Experimental results

formula & method & value [eV] \\
\hline
SiC (P63mc, film, 4H): activation energy for formation of EH6/7 centre & experiment & 4 \\
SrO (Fm-3m): Photon energy of the higher excitation band of Pb2+ activator ions in SrO, assigned by this source to charge transfer from the Pb 6s2 level up to the conduction band (the original authors called it the C band, 1S0 to 1P1); an absolute transition energy, not a shift & experiment & 4.4 \\
Tb (P63/mmc, film, 1.1 nm, (0001) face): Amount by which the work function of a Tb(0001) film 4 atomic layers (about 1.1 nm) thick on W(110) lies below that of the bare W(110) substrate; positive means the film's is lower & experiment & 1.7 \\
MoSe2 (R3m, nanostructure, 1 layer, 77 K): Approximate distance of the defect-bound exciton emission (at 1.52 eV) below the band-edge emission of monolayer MoSe2 (positive means lower in energy), after alpha-particle irradiation that the authors take to create Se vacancies; measured at 77 K in N2 gas, whose adsorption at the vacancies the authors find necessary for this emission & experiment & 0.1 \\